ZnCd₄Te₅ (E_g = 1.64 eV) is a semiconductor.

Going from Zn0.9Ge0.9Ga0.2N2 to ZnDy₂S₄, the band gap rises from 3.05 eV to 3.1 eV.

The band gap of lithium zinc phosphide is 2.04 eV.

YZnAsO is known to have a band gap of around 1.9 eV.

With a band gap of 0.26 eV, Ca(ZnSb)₂ is a narrow-gap material.

How wide is the band gap in indium gallium zinc oxide (InGaZnO₄)? It's 3.5 eV.

E_g(Cu1.95Zn1.00Ge0.37Si0.64Se4) = 1.78 eV.

SrZnSiSe₄ has a band gap of 1.93 eV.

Zinc telluride (E_g = 2.26 eV) is a semiconductor.